Band gap
- PbSbO2I: 2.48 eV
- AgIn0.95Sn0.05O2: 2.05 eV
- rubidium iodate (RbIO3): 4.0 eV
- BaO3Os: 0 eV